Values from experiment

## SnCl2 (Pnma)
Lab-measured results
unit cell: a = 7.793 Å, b = 4.43 Å, c = 9.207 Å, 26.49 Å³ per atom

## Sc6AgTe2 (Pnma)
Lab-measured results
unit cell: a = 20.094 Å, b = 3.913 Å, c = 10.688 Å, 23.34 Å³ per atom

## GeP2H16C6Br2 (C2/c, 120 K)
Lab-measured results
unit cell: 11.41 Å³ per atom

## Mn5O8 (C2/m, powder, 9 K)
Lab-measured results
unit cell: c = 4.859 Å

## CsKMo3O10 (P-1, 293 K)
Lab-measured results
unit cell: 16.22 Å³ per atom

## C7H2S6 (P21, 210 K)
Lab-measured results
unit cell: 16.21 Å³ per atom

## EuAgAs (P63/mmc)
Lab-measured results
unit cell: a = 4.516 Å, c = 8.107 Å

## Ti4.896Si2.848Al0.256 (P63/mcm)
Lab-measured results
unit cell: a = 7.464 Å, c = 5.152 Å

## Te (P3121, 293 K)
Lab-measured results
unit cell: a = 4.456 Å, c = 5.928 Å

## KNp2Se6 (Immm, 296 K)
Lab-measured results
unit cell: a = 4.038 Å, b = 5.525 Å, c = 21.558 Å

## H2PbC2O4 (P212121, 297 K)
Lab-measured results
unit cell: a = 6.523 Å, b = 7.415 Å, c = 8.765 Å, 11.78 Å³ per atom

## NaOsO3 (Pnma, powder)
Lab-measured results
unit cell: a = 5.383 Å, b = 7.576 Å, c = 5.324 Å

## Ca3Ti2O7 (Cmc21, 300 K)
Lab-measured results
unit cell: b = 5.423 Å

## SmNiO3 (Pnma)
Lab-measured results
unit cell: a = 5.437 Å, b = 7.567 Å, c = 5.328 Å, 10.96 Å³ per atom

## PrAlGe (I41md)
Lab-measured results
unit cell: a = 4.253 Å, c = 14.641 Å, 22.07 Å³ per atom

## Ba8Ga16Si30 (Pm-3n, ceramic, type-I clathrate)
Lab-measured results
unit cell: a = 10.554 Å